The valence and conduction bands of europium(II) orthosilicate are separated by around 2.5 eV.

Another example is EuZn2Sb2, with a band gap of 0.45 eV.

Elemental erbium is metallic, so its band gap is 0 eV.

Er3GaS6 is a wide-gap material with a band gap of 3.08 eV.

The valence and conduction bands of CsZnErTe3 are separated by 2.12 eV.

SrEr2S4 has a 3.54 eV band gap.